Table 1. Energy gap of some solids
Material	Eg (eV)
Tl₆SI₄	2.04
Tl₂Hg₃Te₄	0.9
Tl₂Mo₆Se₆	0
TlGaSnSe₄	1.95